For LaS0.254Se0.746F, Eg = 2.28 eV. PtS is a semiconductor with a band gap of about 0.64 eV. How wide is the band gap in S? It's about 2.6 eV. Ce₃Br(SiS₄)₂ has a band gap of around 2.82 eV.